CsPbBr0.3Cl2.7's energy gap is 2.86 eV. Cs2SnCl5.6Br0.4 is known to have an energy gap of approximately 3.87 eV.